- Cr (Im-3m, polycrystal): Fe content at which the ordered antiferromagnetic moment of bcc Cr-Fe at 4.2 K falls to zero: value (measured) 16 at.% Fe